| composition | unit cell, experimental |
|---|---|
| SnBi1.2Sb0.8Te4 (R-3m) | a = 4.362 Å, c = 41.584 Å |
| K2Te (Fm-3m) | a = 8.152 Å, 45.15 Å³ per atom |
| TlInSe2 (I4/mcm) | c = 6.847 Å |
| Mn8Cl3O10 (I4/mmm) | a = 9.29 Å, c = 13.025 Å, 13.38 Å³ per atom |